It takes 2.05 eV to lift an electron across the forbidden gap of ZrV2O7. Na2MoO4 is a wide-gap material whose forbidden gap is approximately 4.57 eV. Another example is RbMoO3(IO3), with a forbidden gap of 3.1 eV. The forbidden gap in Ca2PbO4 amounts to around 2.94 eV. The accepted value for the forbidden gap of BiNiO3 is around 1.1 eV. Fe2TiO5's forbidden gap is approximately 2.2 eV. The forbidden gap in LaBi2ClO4 amounts to 2.79 eV. What is the forbidden gap of MgNb2O6? It is approximately 4.2 eV. Take the forbidden gap of LiBO2 to be 7.56 eV. Ag2MoO4's forbidden gap is about 3.38 eV.